E_g(Gd3Ga5O12) = 5.7 eV. SrGa2Te4 is characterized by a bandgap of around 0.93 eV. ZnGa2Te4 has a bandgap of 1.35 eV. For Ga2O3 (β), E_g = 4.85 eV. For AgGaTe2, the bandgap is 1.32 eV. For Mn2Ga, the bandgap is zero. Take the bandgap of Cs2Ga2Se5 to be 2.08 eV. What is the bandgap of In0.821Ga0.179As? It is 0.54 eV. For Ga0.2In1.8Se3, E_g = 1.98 eV. PuCoGa5 has a bandgap of 0 eV. It is a metal.